{"formula": "GdTaO4 (C2/c, powder, 2 K)", "source": "lab-measured", "saturation moment per atom [μB]": 1.1}
{"formula": "Fe2.75V0.25Ge (P63/mmc, hexagonal DO19, 5 K)", "source": "lab-measured", "saturation moment per atom [μB]": 1.3}
{"formula": "NbGaCo2 (Fm-3m, 5 K)", "source": "lab-measured", "saturation moment per atom [μB]": 0.45}
{"formula": "Co2NbAl (Fm-3m)", "source": "lab-measured", "saturation moment per atom [μB]": 0.34}
{"formula": "Y3Ni10Co3B2 (P6/mmm, 5 K)", "source": "lab-measured", "saturation moment per atom [μB]": 0.13}
{"formula": "CoS1.8Se0.2 (Pa-3, 4.2 K)", "source": "lab-measured", "saturation moment per atom [μB]": 0.29}
{"formula": "AlVFeMn (Fm-3m, polycrystal, 3 K)", "source": "lab-measured", "saturation moment per atom [μB]": 0.21}
{"formula": "Gd(HO)3 (P63/m, powder, 2 K)", "source": "lab-measured", "saturation moment per atom [μB]": 1}
{"formula": "ZrFe2 (Fd-3m, 4.2 K)", "source": "lab-measured", "saturation moment per atom [μB]": 1}